For K₂SnAs₂S₆, Eg = 1.89 eV. Consider Cu₂HgSnS₄, which has an energy gap of around 0.9 eV. It takes around 3.52 eV to lift an electron across the energy gap of Sr₂ZnSn₂OS₆. The accepted value for the energy gap of Cs₂CdSn₃Se₈ is 2.16 eV. SnBr₂ possesses an energy gap of approximately 3.4 eV. Consider Cu₃LiSn₂O₆, which has an energy gap of around 2.2 eV. What is the energy gap of SnS? It is 1.08 eV. Tl₂Sn(AsS₃)₂ is known to have an energy gap of 1.68 eV. The energy gap is 3.0 eV in CdSnO₃, against 2.07 eV in Na₃CuSnSe₄.